Laboratory data

Experiment gives TiMn2 (P63/mmc) a melting point of 1598 K.

Experiment gives SnF2 (P41212) a melting point of 488 K.

Experiments find that CoSi2 (Fm-3m) has a melting point of 1599 K.

Experiments find that K0.36Cs0.64Cl (Fm-3m) has a melting point of 879 K.

Experiment gives Li2Te (Fm-3m) a melting point of 1477 K.

Experiment gives Nd2SO2 (P-3m1) a melting point of 2323 K.

Experiment gives C8H6O4 (P-1) a melting point of 501.6 K.

Experiments find that PbMoO4 (I41/a, powder) has a melting point of 1313 K.

Experiment gives TiCu (P4/nmm) a melting point of 1257 K.

Experiment gives Zr (Im-3m) a melting point of 2125 K.

Experiment gives HgSe (F-43m) a melting point of 1072 K.

Experiments find that Ca0.582Sr0.418F2 (Fm-3m) has a melting point of 1646 K.